Ge2SeS's band gap is 1.28 eV. How wide is the band gap in Cu2ZnSn0.8Si0.2Se4? It's 1.3 eV. Consider SnS0.34Se1.66, which has a band gap of approximately 1.41 eV. It takes 1.07 eV to lift an electron across the band gap of SnZrSe3. EuCdGeSe4 exhibits a band gap of 2.25 eV. Consider AgCd2GaSe4, which has a band gap of around 1.7 eV. SnS0.83Se1.17 is a semiconductor. Its band gap is approximately 1.53 eV. For SnMo6S6Se2, the band gap is zero. Ga2SeTe2 is a semiconductor with a band gap of approximately 1.27 eV. The valence and conduction bands of PbSe0.5Te0.5 are separated by 0.3 eV.